Band gap
- praseodymium vanadate: 3.06 eV
- PrSF: 2.6 eV
- PrPt2B2C: 0 eV
- PrO2: 2.0 eV
- PrMnO3: 1.0 eV
- praseodymium ruthenate (Pr2Ru2O7): 0.25 eV